Band-gap energy
- Sb2Se1.5Te1.5: 0.09 eV
- Zr5Sb3: 0 eV
- ScRh2: 0 eV
- scandium phosphide (ScP): 1.1 eV
- NaSc(SeO3)2: 5.5 eV
- ScV0.2P0.8O4: 4.18 eV
- Sc3FeC4: 0 eV
- Sc6OsTe2: 0 eV
- Sc5Si3: 0 eV
- RhSc: 0 eV